Cerium monosulfide is a metal, with no bandgap. The bandgap of PbTe0.45Se0.35S0.2 (0.34 eV) is narrower than that of mercury thiochromite (1.4 eV). Cu2ZnSn0.5Si0.5S4 is a semiconductor whose bandgap is approximately 1.7 eV.